compound, source, magnetic order
"Dy2Ni12P7 (P-6, of the Dy moments, down to 2 K, by SQUID magnetometry, for Dy)", measured, ferromagnetic
"EuIn2P2 (P63/mmc, canted, with moments tilted alternately along c, at 2 K, from magnetisation curves, on a single crystal)", measured, ferromagnetic
"UNi2Ge2 (I4/mmm, of the U moments, with k = (0, 0, 1), at 10 K, by resonant x-ray scattering, on a single crystal, for U)", measured, antiferromagnetic
"Cu4Ge4U3 (Immm, down to 2 K, by ac magnetic susceptibility, on a single crystal)", measured, ferromagnetic
"Ho2Ti2O7 (Fd-3m, a disordered spin ice)", measured, none
"ErVO3 (Pnma, of the V moments, in a G-type pattern, by neutron diffraction, on a single crystal, for V)", measured, antiferromagnetic
"U2Pt2In (P42/mnm, by muon spin relaxation)", measured, none
"MnAu2 (I4/mmm, tetragonal)", measured, antiferromagnetic
"KYbSe2 (R-3m, in a 120° pattern, by neutron diffraction, on coaligned single crystals, at low temperature)", measured, antiferromagnetic
"EuC2 (C2/c, at 2.5 K, by vibrating-sample magnetometry, on a polycrystal)", measured, ferromagnetic
"Cu2H3ClO3 (Pnma, on a mineral crystal, at low temperature)", measured, antiferromagnetic
"EuAuAs (P63/mmc, down to 1.7 K, by magnetic susceptibility and heat capacity, on a single crystal)", measured, antiferromagnetic
MnAl (P4/mmm), measured, ferromagnetic
"Co4Nb2O9 (P-3c1, trigonal corundum-derived, 5 K)", measured, antiferromagnetic
"Sc(FeGe)6 (P6/mmm, in an A-type pattern, on a polycrystal)", measured, antiferromagnetic
"SmRu2Al10 (Cmcm, orthorhombic YbFe2Al10-type)", measured, antiferromagnetic
"CePd2As2 (I4/mmm, ceramic, ThCr2Si2-type tetragonal)", measured, antiferromagnetic
"EuFe2P2 (I4/mmm, of the Eu moments, by neutron diffraction, at low temperature, for Eu)", measured, ferromagnetic
"Ba2MnReO6 (Fm-3m, at low temperature)", measured, ferrimagnetic
"LaMnO3 (Pnma, orthorhombic distorted perovskite (Pbnm))", measured, antiferromagnetic
"Gd(BO2)3 (C2/c, at low temperature)", measured, antiferromagnetic
"CrN (Fm-3m, in alternating double ferromagnetic sheets, with an orthorhombic distortion, by neutron diffraction)", measured, antiferromagnetic
"LaFe4Cu3O12 (Im-3, of the Fe moments, from the magnetic susceptibility, for Fe)", measured, antiferromagnetic
"Gd2BiO2 (I4/mmm, from a kink in the magnetisation, on a powder)", measured, antiferromagnetic
"Cs(MnP)2 (I4/mmm, in a C-type pattern, at 3.5 K, by neutron diffraction, on a powder)", measured, antiferromagnetic
"HoGe2Ir (Immm, by neutron diffraction)", measured, antiferromagnetic
FeMoClO4 (P4/nmm), measured, antiferromagnetic
Ru2UZn20 (Fd-3m), measured, none
"NpP (Fm-3m, in a 3+, 3- sequence, by neutron diffraction and Mössbauer spectroscopy, on a polycrystal, at low temperature)", measured, antiferromagnetic
"LiFeCr4O8 (F-43m, powder, cubic breathing pyrochlore spinel)", measured, ferrimagnetic
"UO2 (Fm-3m, in a transverse 3-k pattern, by neutron diffraction, at low temperature)", measured, antiferromagnetic
"BaNi2P2O8 (R-3, at low temperature)", measured, antiferromagnetic